Measured properties

Experiments find that DyAgGe (P-62m, a mean over directions, from the magnetic susceptibility, on a single crystal) has a Curie-Weiss temperature of -10.5 K.
Experiments find that Ba2YRuO6 (Fm-3m) has a Curie-Weiss temperature of -571 K.
Experiments find that Ni2InSbO6 (R3, from the magnetic susceptibility, on a powder) has a Curie-Weiss temperature of -184 K.
Experiments find that Li2Cu(WO4)2 (P-1, roughly, from the susceptibility above 80 K, on a polycrystal) has a Curie-Weiss temperature of -12 K.